Table 1. Band gap of some solids
Material	Eg (eV)
As0.19P0.81	0.2
CdSnP2	1.17